The band gap of calcium tantalum oxynitride (CaTaO₂N) is 2.4 eV. Sr₂CaTeO₆ exhibits a band gap of about 3.75 eV. Cd0.5Ca0.5O exhibits a band gap of 2.83 eV. For CaHg₅, the band gap is zero. The accepted value for the band gap of calcium dichloride is 10.5 eV. How wide is the band gap in Na₂CaV₄O₁₂? It's 2.92 eV. CaCd₂P₂ is a semiconductor whose band gap is 1.58 eV. The valence and conduction bands of CaFeOS are separated by approximately 1.43 eV. Ca₅MnPb₃ is metallic, so its band gap is 0 eV. What is the band gap of monocalcium ferrite? It is about 1.9 eV.